Some typical values of the bandgap are 4.09 eV for MgSn(OH)₆, 15.0 eV for H₂, 3.7 eV for K₃GeS₃(OH)(H₂O), 5.1 eV for C₄H₁₀N₂O₄, 5.18 eV for La(OH)SO₄, 5.06 eV for Na₂HC₃N₃O₃, 3.9 eV for C₁₄H₁₀, 1.68 eV for Mg₂NiH₄, 2.49 eV for C₇H₈N₂O₂ and 1.78 eV for C₂₂H₁₄ (P-1).